In the laboratory, PrNi2B2C (I4/mmm, tetragonal body-centred borocarbide) shows a unit cell of a = 3.7 Å, c = 9.99 Å.
According to lab measurements, BaSc2Si3O10 (P21/m) has a unit cell of 12.4 Å³ per atom.
In the laboratory, Fe1.66Ni0.34SiO4 (Pnma) shows a unit cell of c = 4.79 Å.
In the laboratory, V5S4 (I4/m) shows a unit cell of a = 8.99 Å, c = 3.22 Å, 14.5 Å³ per atom.
In the laboratory, BaPr2PdO5 (P4/mbm) shows a unit cell of a = 6.77 Å, c = 5.91 Å, 15.0 Å³ per atom.
In the laboratory, ScAl3C3 (P63/mmc) shows a unit cell of a = 3.35 Å, c = 16.78 Å, 11.7 Å³ per atom.
According to lab measurements, CePt5 (P6/mmm) has a unit cell of a = 5.37 Å, c = 4.38 Å, 18.2 Å³ per atom.
According to lab measurements, Y3B7W (Cmcm) has a unit cell of a = 3.47 Å, b = 15.95 Å, c = 9.47 Å, 11.9 Å³ per atom.